{"formula": "Na6ZnSe4 (P63mc, powder, 300 K)", "source": "experimental", "unit cell": "c = 7.15 Å"}